Forbidden gap
- BaLa2ZnO5: 4.7 eV
- CaSnO3: 4.4 eV
- LiB3O5: 7.78 eV
- Sr0.95La0.05TiO3: 3.02 eV